What is the energy gap of CaGdAlO4? It is 4.5 eV. With an energy gap of approximately 1.46 eV, Gd4O4Se3 is a semiconductor. Another example is Gd2SeO2, with an energy gap of 3.6 eV. The valence and conduction bands of Gd2Sn2O7 are separated by about 4.9 eV. Gd2TiZnO6 has a 3.8 eV energy gap. Take the energy gap of Gd2FeSbO7 to be 2.15 eV.